The energy gap is 3.0 eV for Cs3Sb2Cl9, 1.0 eV for K2CsSb, 1.43 eV for Cs2SnI3Br3, 2.2 eV for Cs2TeBr6, 1.56 eV for Cs2Sn2Br3I3, 2.12 eV for CsZnHoTe3, 3.8 eV for Cs3Cu2I5, 3.27 eV for Cs2HgGe3S8, 2.4 eV for CsAgTeS3 and 0 eV for Cs2Cr3As3.